Table 4. Band gap of some solids
Material	$E_g$ (eV)
CaMg2AlN3	3.54
Al0.2Ga1.8O3	4.79